Some typical values of the band gap are 3.1 eV for Al2Se3, 2.67 eV for CdGa2S2Se2, 3.65 eV for Li5AlSe4 and 0.32 eV for PbBi2Se4.